Experimental results

formula, source, unit cell
"Bi2DyO4Cu2Se2 (I4/mmm, powder, 295 K)", measured, "a = 3.869 Å, c = 24.435 Å"
"C11H4F4I2 (P-1, 296 K)", measured, 14.97 Å³ per atom
"ZnH8C6O4 (P-1, 120 K)", measured, 9.49 Å³ per atom
"Mn7As4Cl2O16 (Pbca, 293 K)", measured, "a = 8.232 Å, b = 8.567 Å, c = 22.562 Å, 13.72 Å³ per atom"